| Compound | Forbidden gap (eV) |
|---|---|
| SiB3 | 2.0 |
| NbB2 | 0 |
| Re7B3 | 0 |
| NaB3P2S10 | 3.42 |
| MgB7 | 1.9 |
| Ga4B2O9 | 4.46 |
| SrB6 | 1.0 |
| YRh4B4 | 0 |
| Ba2CoO2Ag2Se2 | 1.49 |
| BaIn2Se4 | 2.62 |